Band gap
- UMn₂Ge₂: 0 eV
- GeRh: 0 eV
- LaAl₂Ge₂: 0 eV
- Tl₂GeSe₃: 1.7 eV
- EuCdGeSe₄: 2.25 eV
- Cu0.735Ga0.71Ge0.285S2: 2.11 eV
- V₅Ge₃: 0 eV
- Cu2ZnSn0.1Ge0.9S4: 2.2 eV
- MnCu₂GeSe₄: 1.48 eV
- Ca₆SiGeO₂: 0.84 eV